Potassium fluorosilicate is known to have a band gap of approximately 9.6 eV. Rubidium fluoride (RbF) has a 10.3 eV band gap. BaAlBO3F2 is an insulator whose band gap is around 7.52 eV. With a band gap of about 3.06 eV, Sr2SnS3F2 is a wide-gap material. Another example is CF0.5, with a band gap of 2.2 eV. Consider SmSF, which has a band gap of 2.53 eV. The conduction band of Ba2SnS3F2 lies about 3.21 eV above its valence band. Consider LaFS0.25Se0.75, which has a band gap of approximately 2.28 eV. Sn3PO4F3 exhibits a band gap of 4.31 eV. It takes 4.05 eV to lift an electron across the band gap of Bi7O5F11.